Reported measurements

## GaCuS2 (I-42d)
Experimental results
bulk modulus: 96 GPa

## Ti (P63/mmc, polycrystal, 293 K)
Experimental results
bulk modulus: 106.4 GPa

## LaN (Fm-3m, powder, rocksalt (B1), 300 K)
Experimental results
bulk modulus: 135 GPa

## SnGa6Te10 (P3221, ceramic, filled beta-Mn type, SnAl6Te10 type, 298 K)
Experimental results
bulk modulus: 21.6 GPa

## CaF2 (Fm-3m, 298 K)
Experimental results
bulk modulus: 84.5 GPa

## Rb2TeBr6 (Fm-3m, by x-ray diffraction under pressure, on a powder)
Experimental results
bulk modulus: 15.2 GPa

## YbAl3 (Pm-3m, polycrystal, 295 K)
Experimental results
bulk modulus: 91.3 GPa

## HgCr2Se4 (Fd-3m, powder)
Experimental results
bulk modulus: 77.7 GPa

## Ce (Fm-3m)
Experimental results
bulk modulus: 18.18 GPa

## C6H9N3O2 (P212121, 298 K)
Experimental results
bulk modulus: 14 GPa

## CuInS2 (I-42d)
Experimental results
bulk modulus: 75 GPa

## Pt0.343Rh0.657 (Fm-3m, 295 K)
Experimental results
bulk modulus: 259 GPa

## USiO4 (I41/amd, at room temperature, by x-ray diffraction under pressure, on a powder)
Experimental results
bulk modulus: 186 GPa

## GaSb (F-43m, at 298 K, from ultrasonic wave velocities)
Experimental results
bulk modulus: 56.4 GPa

## O (C2/m, at 8 K, from the isothermal compressibility)
Experimental results
bulk modulus: 3.6 GPa

## EuAgSb (P63/mmc, ceramic, hexagonal, Ag site fully occupied)
Experimental results
bulk modulus: 48.9 GPa

## EuO (Fm-3m)
Experimental results
bulk modulus: 110 GPa

## P3N5 (Imm2, powder)
Experimental results
bulk modulus: 130.3 GPa

## CaO (Fm-3m, powder)
Experimental results
bulk modulus: 111.2 GPa

## V15Nb (Im-3m)
Experimental results
bulk modulus: 165 GPa

## Re2N (P63/mmc, powder)
Experimental results
bulk modulus: 401 GPa

## CsCl (Pm-3m, 295 K)
Experimental results
bulk modulus: 18.2 GPa

## Se (P3221)
Experimental results
bulk modulus: 14.9 GPa

## Mg14Si5O24 (Pbam, anhydrous phase B)
Experimental results
bulk modulus: 151.5 GPa